Values from experiment

ZnO (P63mc, polycrystal): pressure derivative of the adiabatic bulk modulus, dBs/dP, at 25 °C up to 3 kbar by measurement -> value 4.78 1
TbAl2 (Fd-3m): Effective magnetic percolation limit of TbAl2 diluted with Y: the Tb fraction x in TbxY1-xAl2 (84% of the Tb replaced by Y) at which the measured paramagnetic to quasi-ferromagnetic transition line extrapolates to zero temperature by measurement -> value 0.16 1
CuI (F-43m, 240 K): Mode Grüneisen parameter of the zone-centre LO phonon at 240 K, -dln(frequency)/dln(V) (positive means the mode stiffens under pressure), from hydrostatic pressure shifts and a temperature-dependent bulk modulus from earlier work by measurement -> value 1.8 1
V (Im-3m): Fraction of Bi atoms that sit on substitutional V lattice sites (1 = all, with no measurable displacement from the site) for 0.39 at.% Bi implanted into a V single crystal at 5 K, unchanged on warming to 300 K by measurement -> value 1 1
FeB4 (Pnnm, orthorhombic Pnnm, 300 K): K' from third-order Birch-Murnaghan fit by measurement -> value 3.5 1
GaAs (P63mc, nanostructure): Mode Grüneisen parameter (B0/ω)(dω/dP) of the TO phonon (near 270 cm-1) of wurtzite GaAs at ambient pressure and room temperature, with 488 nm excitation and the zinc-blende B0 = 74.66 GPa; positive means the mode stiffens under hydrostatic pressure; +/-0.05 by measurement -> value 1.11 1